Trinickel tellurate possesses a forbidden gap of 2.6 eV. Li0.031Ni0.969O is a wide-gap material. Its forbidden gap is 3.84 eV.